Values from experiment

[experimental] MgV2O4 (Fd-3m, powder): unit cell = a = 8.395 Å
[experimental] TlHPd3 (Pm-3m, powder): unit cell = a = 4.063 Å
[experimental] SrAlF5 (I4): unit cell = a = 14.089 Å, c = 7.617 Å, 13.50 Å³ per atom
[experimental] Ca0.95Dy0.05Ti0.95Al0.05SiO5 (C2/c): unit cell = c = 7.028 Å
[experimental] Eu3Ga4Ni4 (I-43m): unit cell = a = 7.505 Å, 19.21 Å³ per atom
[experimental] UWC2 (Pnma, powder, 295 K): unit cell = a = 5.614 Å, b = 3.245 Å, c = 10.964 Å
[experimental] TiO2 (I41/amd, nanostructure): unit cell = a = 3.788 Å, c = 9.508 Å
[experimental] PrAu3Al7 (R-3c, 293 K): unit cell = c = 21.066 Å
[experimental] C3H2F6O4S2 (P21, 294 K): unit cell = a = 5.429 Å, b = 9.24 Å, c = 9.298 Å
[experimental] AlCuSeS (I-42d): unit cell = a = 5.46 Å, c = 10.67 Å
[experimental] C3H3O2N3 (P21/c, 110 K): unit cell = 9.93 Å³ per atom
[experimental] TbCoC (P42/mmc): unit cell = a = 3.652 Å, c = 6.931 Å
[experimental] YbRe3O12 (P63/m): unit cell = a = 9.999 Å, c = 6.07 Å, 16.42 Å³ per atom
[experimental] Re3As7 (Im-3m): unit cell = a = 8.714 Å, 16.54 Å³ per atom
[experimental] Gd4C2Br3 (Pnma): unit cell = a = 10.844 Å, b = 3.73 Å, c = 20.361 Å, 22.88 Å³ per atom
[experimental] Zr0.504Ti0.496 (P6/mmm): unit cell = a = 4.844 Å, c = 2.996 Å
[experimental] Li (Fm-3m): unit cell = a = 4.404 Å
[experimental] Ti3AlC2 (P63/mmc, polycrystal): unit cell = a = 3.079 Å, c = 18.589 Å
[experimental] HoIr (Pm-3m): unit cell = a = 3.383 Å, 19.36 Å³ per atom
[experimental] KNi4P3O12 (Pnnm): unit cell = a = 9.484 Å, b = 16.214 Å, c = 6.152 Å, 11.83 Å³ per atom
[experimental] Sr2V2Se3O13 (P21/c, 296 K): unit cell = 15.11 Å³ per atom
[experimental] Ni3Pt (Fm-3m): unit cell = a = 3.64 Å
[experimental] CuH12C6N2O5 (P212121, 296 K): unit cell = a = 7.977 Å, b = 8.726 Å, c = 13.019 Å, 8.71 Å³ per atom
[experimental] VReO4 (P42/mnm): unit cell = c = 2.829 Å
[experimental] Sr5Sn3 (I4/mcm): unit cell = a = 8.54 Å, c = 16.06 Å, 36.60 Å³ per atom
[experimental] Sr2CrSbO6 (C2/m, powder, 295 K): unit cell = b = 5.578 Å
[experimental] C2H6N5Cl (P212121, 293 K): unit cell = a = 5.54 Å, b = 7.715 Å, c = 13.402 Å, 10.23 Å³ per atom
[experimental] Cs3CeF6 (Fm-3m): unit cell = a = 9.93 Å, 24.48 Å³ per atom
[experimental] Li2Mg0.333Zr0.333Cl4 (Fd-3m, powder, inverse spinel): unit cell = a = 10.372 Å
[experimental] RbScS2 (R-3m): unit cell = a = 3.83 Å
[experimental] NaCaBe2B2O6F (Cc, 293 K): unit cell = 10.10 Å³ per atom
[experimental] La5Re3CoO16 (P-1, powder, 285 K): unit cell = c = 10.172 Å